Some typical values of the band gap are 0 eV for LaRhSn, 1.4 eV for lanthanum sesquitelluride (La2Te3), 1.99 eV for Li3InP2, 3.72 eV for Li0.9Zn0.1Ge1.9Ga0.1N3, 3.6 eV for lithium aluminum selenide (LiAlSe2), 3.02 eV for LiLa3GeS7, 3.89 eV for Li0.062Ni0.938O, 3.1 eV for Li0.1Zn0.9Ge1.1Ga0.9N3, 2.43 eV for LiMgP and 3.65 eV for Li5AlSe4.